Table 5. Bandgap of some solids
Material	Eg (eV)
Ti	0
Ti0.95Sb0.05O2	3.1